Energy gap
- trilithium bismuthide: 0.7 eV
- dibismuth trimolybdenum dodecaoxide: 2.88 eV
- Bi12GeO20: 3.25 eV
- Mg3Sb1.5Bi0.5: 0.28 eV
- PbBi2Se4: 0.32 eV
- La0.92Bi1.08S3: 0.98 eV